The bandgap of Zr5Sn3 is 0 eV, as it is metallic. For OsSiZr, the bandgap is zero. Zr5Pt3 is metallic, so its bandgap is 0 eV. The bandgap in EuZrS3 amounts to 1.09 eV. Zr has a bandgap of 0 eV. It is a metal. Zr0.8Ti0.2S3 is a semiconductor. Its bandgap is 1.65 eV.